{"formula": "ZnS (P63mc, powder): Increase of the lattice constant a of wurtzite ZnS for each mol% of Zn replaced by Fe, linear from 0 to 34 mol% FeS (positive means expansion)", "source": "measured", "value [A per mol% FeS]": 0.00049}